For silver(I) selenite (Ag₂SeO₃), the bandgap is approximately 3.72 eV. BiPO₄ (P21/c) is a wide-gap material whose bandgap is 3.85 eV.